The bandgap of AlFe is 0 eV, as it is metallic. The bandgap in (Al0.11Ga0.89)2O3 amounts to 4.88 eV. LuAl3 is a metal, with no bandgap. How wide is the bandgap in Ga0.25Al0.75As? It's 2.0 eV.